Table 1. Band-gap energy of some solids
Material	E_g (eV)
Zr0.8Ti0.2S3	1.65
barium zirconate (BaZrO3)	5.3
zirconium(IV) oxide	5.8
Zr2Ru3Si4	0
GeZr3	0
SnZr0.58Ti0.42Se3	0.78
NiZr	0
Zr5Re24	0
ZrSnS3	1.16
zirconium disulphide	1.68